The conduction band of K2Cd(SeO3)2 lies 4.77 eV above its valence band. Cd0.9Be0.1Te has a band gap of around 1.72 eV. Eu(CdSb)2 has a 0.52 eV band gap. The conduction band of Cd0.89Mn0.11Te lies 1.75 eV above its valence band. Cd0.95Be0.05Te is characterized by a band gap of 1.64 eV. Another example is Cd4GeS6, with a band gap of about 2.52 eV.